Band gap
- Mg3Sb1.5Bi0.5: 0.28 eV
- MgTa2O6: 4.28 eV